URh2Ge2
Band-gap energy: 0 eV

LaRh5
Band-gap energy: 0 eV

CeRhSi3
Band-gap energy: 0 eV

Rh3Bi14
Band-gap energy: 0 eV

Ge10Lu5Rh4
Band-gap energy: 0 eV

NaRhO2
Band-gap energy: 1.8 eV

LaRhIn5
Band-gap energy: 0 eV

CuRhO2
Band-gap energy: 1.9 eV

URhIn5
Band-gap energy: 0 eV

RhSc
Band-gap energy: 0 eV